According to lab measurements, H18C4SN2O5 (P212121, 120 K) has a unit cell of a = 6.38 Å, b = 10.463 Å, c = 14.662 Å, 8.16 Å³ per atom. In the laboratory, Nb0.5Mo0.5B2 (P6/mmm, AlB2-type hexagonal) shows a unit cell of a = 3.081 Å. According to lab measurements, Ce2In (P63/mmc, powder) has a unit cell of a = 5.562 Å, c = 6.911 Å. According to lab measurements, Sc3CoC4 (C2/m, low-temperature monoclinic, 9 K) has a unit cell of a = 5.532 Å, b = 12.011 Å, c = 5.532 Å. According to lab measurements, Cs2FeC5N6O (P21/c) has a unit cell of 19.69 Å³ per atom. In the laboratory, RbHoS2 (R-3m) shows a unit cell of a = 4.037 Å, c = 22.844 Å. According to lab measurements, Cs2NaBiCl6 (Fm-3m, cubic double perovskite, 300 K) has a unit cell of a = 10.839 Å. In the laboratory, TbAsO4 (I41/amd) shows a unit cell of a = 7.09 Å, c = 6.32 Å, 13.24 Å³ per atom. According to lab measurements, K2U2WO10 (P21/c) has a unit cell of 17.05 Å³ per atom. According to lab measurements, CdH4C4O6 (R-3, 291 K) has a unit cell of a = 11.767 Å, c = 14.927 Å, 13.26 Å³ per atom. In the laboratory, ScGa (Cmcm) shows a unit cell of a = 4.022 Å, b = 10.205 Å, c = 3.895 Å, 19.98 Å³ per atom. In the laboratory, C8H10N4NiO6S2 (P-1, 300 K) shows a unit cell of 9.99 Å³ per atom. In the laboratory, Tm2.20Ca2.80Ge4 (Pnma, orthorhombic Gd5Si4-type, Pnma setting, 200 K) shows a unit cell of a = 7.383 Å, b = 15.049 Å, c = 7.87 Å. According to lab measurements, Ba2CdP4H6O16 (P21/c) has a unit cell of 11.49 Å³ per atom. In the laboratory, NaAlSiO4 (Pca21) shows a unit cell of a = 10.261 Å, b = 5.157 Å, c = 14.03 Å, 13.26 Å³ per atom. According to lab measurements, Rb2MoS4 (Pnma, 293 K) has a unit cell of a = 9.66 Å, b = 7.035 Å, c = 12.436 Å, 30.18 Å³ per atom. According to lab measurements, FeC2S2N2 (C2/m, 10 K) has a unit cell of 16.92 Å³ per atom. According to lab measurements, NbTe2 (C2/m) has a unit cell of 26.20 Å³ per atom. According to lab measurements, ThCu6 (Pnma) has a unit cell of a = 8.11 Å, b = 5.082 Å, c = 10.105 Å, 14.87 Å³ per atom. In the laboratory, Mg0.9985Ti0.9985Cr0.003O3 (R-3) shows a unit cell of a = 5.055 Å, c = 13.897 Å. According to lab measurements, Eu(Sb3Os)4 (Im-3, 296 K) has a unit cell of a = 9.325 Å. According to lab measurements, NaNdS2O8 (P-1) has a unit cell of 13.00 Å³ per atom. According to lab measurements, NdCrO3 (Pm-3m) has a unit cell of a = 3.89 Å, 11.77 Å³ per atom. In the laboratory, Hf2Ag3F14 (C2/m) shows a unit cell of 14.76 Å³ per atom.